As2S3 (P-1) by measurement -> unit cell a = 5.758 Å, b = 8.717 Å, c = 10.268 Å
Tb2GeB2O8 (Pbcn, 293 K) by measurement -> unit cell a = 13.484 Å, b = 4.411 Å, c = 9.264 Å, 10.60 Å³ per atom
Cd(HO)2 (Cm) by measurement -> unit cell c = 3.404 Å
NpCrH8C2N4O8 (P21/c) by measurement -> unit cell 10.84 Å³ per atom
Nb3Pt0.3Rh0.7 (Pm-3n) by measurement -> unit cell a = 5.139 Å
Li3Pr2B3O9 (P21/c) by measurement -> unit cell 10.34 Å³ per atom
Gd2ZnAg (Pm-3m) by measurement -> unit cell a = 3.644 Å
MnGeRu2 (Fm-3m, powder) by measurement -> unit cell a = 5.985 Å
HoRhSn (P-62m) by measurement -> unit cell a = 7.545 Å, c = 3.771 Å
Li2B4O7 (I41cd) by measurement -> unit cell a = 9.479 Å, c = 10.29 Å, 8.89 Å³ per atom
Rb2WS4 (Pnma) by measurement -> unit cell a = 9.625 Å, b = 7.022 Å, c = 12.376 Å, 29.87 Å³ per atom
ZnPH5C2N4O3 (P21/c, 298 K) by measurement -> unit cell 11.30 Å³ per atom
Bi0.5Na0.5Ti0.6Zr0.4O3 (R3c, 295 K) by measurement -> unit cell a = 5.604 Å, c = 13.716 Å
Ca31Sn20 (I4/mcm) by measurement -> unit cell a = 12.542 Å, c = 40 Å, 30.84 Å³ per atom
CaTa2.82Nb1.18O11 (P6322) by measurement -> unit cell a = 6.226 Å, c = 12.28 Å
H11RhC6INO2 (P21/c, 193 K) by measurement -> unit cell 12.27 Å³ per atom
TiNi2Sn (Fm-3m) by measurement -> unit cell a = 6.09 Å
BaCu2Se2 (Pnma) by measurement -> unit cell a = 9.594 Å, b = 4.214 Å, c = 10.775 Å, 21.78 Å³ per atom
H18C4N3Cl3O (Pbcm, 293 K) by measurement -> unit cell a = 6.528 Å, b = 12.935 Å, c = 12.849 Å, 9.35 Å³ per atom
KYbS2 (R-3m) by measurement -> unit cell a = 3.968 Å
C10H7NS3 (P21/c, 271 K) by measurement -> unit cell 12.11 Å³ per atom
LuPd2Sn (Fm-3m, polycrystal) by measurement -> unit cell a = 6.64 Å
Al2Au (Fm-3m) by measurement -> unit cell a = 5.999 Å
MgSiO3 (P21/c, powder, 293 K) by measurement -> unit cell a = 9.604 Å, b = 8.81 Å, c = 5.175 Å
Zn0.9966Mo0.0034O (P63mc, film) by measurement -> unit cell a = 3.252 Å, c = 5.21 Å
PdTe0.18Sb0.82 (P63/mmc) by measurement -> unit cell c = 5.604 Å
TiFe0.95Al0.05 (Pm-3m) by measurement -> unit cell a = 2.985 Å
BaGe5 (Imma, 293 K) by measurement -> unit cell a = 4.873 Å, b = 8.342 Å, c = 13.72 Å, 23.24 Å³ per atom
Li2PbO3 (C2/c) by measurement -> unit cell a = 5.45 Å, b = 9.26 Å, c = 5.48 Å
GaCo (Pm-3m) by measurement -> unit cell a = 2.883 Å, 11.98 Å³ per atom
C3H13O5N2S (P-1, 150 K) by measurement -> unit cell 8.36 Å³ per atom
Ce (Fm-3m) by measurement -> unit cell a = 5.161 Å